Ga₃Zr₅ is a metallic conductor, and has no gap.

For Sb₂Zr₃, the gap is zero.

Zr₃Pb is a metallic conductor, and has no gap.

Ga₃Zr has a gap of 0 eV. It is a metal.

ZrSnS₃ has a 1.16 eV gap.

Cu2.06Zn1.02Ge0.57Si0.41Se4 is a semiconductor. Its gap is about 1.54 eV.

Zn0.97Cd0.03Se is a semiconductor with a gap of 2.66 eV.

For Li0.2Zn0.8Ge1.2Ga0.8N3, the gap is 3.16 eV.

For Ce₂Zn₁₇, the gap is zero.

The accepted value for the gap of RbZn₂BBr₂O₃ is around 5.79 eV.